Bandgap
- Zr5Sb3: 0 eV
- Re2Zr: 0 eV
- ZrTe5: 0.07 eV
- Ru2Zr: 0 eV
- OsZr: 0 eV
- Zr2Co: 0 eV